Ni2Mo3O8 is characterized by a band gap of 1.7 eV. Another example is CsLi0.2W1.8O6, with a band gap of 3.5 eV. For FeVO4, the band gap is 2.1 eV. La3Ni4P4O2 has a band gap of 0 eV. It is a metal. HfO2 exhibits a band gap of approximately 5.8 eV. Take the band gap of Eu2ZnGe2S6O to be 2.35 eV.